Reported measurements

composition, source, Curie temperature [K]
"Co2B (I4/mcm, by magnetisation measurements, on a single crystal)", lab-measured, 426
"Al2NiTm (Cmcm, of the Tm moments, by magnetic measurements, on a polycrystal, for Tm)", lab-measured, 4
"AlAuNd (Pnma, roughly, by magnetic and transport measurements)", lab-measured, 10
As4U3 (I-43d), lab-measured, 198
"Cu2OSeO3 (P213, where helical order sets in, by small-angle neutron scattering, on a single crystal)", lab-measured, 58.4
"GdMg (Pm-3m, roughly)", lab-measured, 110